The band gap of Ba2Pt9B6 is 0 eV, as it is metallic.

For barium copper sulfide fluoride (BaCuSF), the band gap is 3.2 eV.

Ba3Y4O9 possesses a band gap of 5.59 eV.

BaCuSeF is a semiconductor with a band gap of 3.0 eV.

The band gap of Ba2TbBiO6 (0.92 eV) is narrower than that of barium tin oxide (BaSnO3) (3.1 eV).

The band gap of Ba8Sn4S15 is 2.31 eV.

For BaCsFe4As4, the band gap is zero.

BaC6 is a metal ($E_g$ = 0 eV).

Ba2SnS5 ($E_g$ = 2.38 eV) is a semiconductor.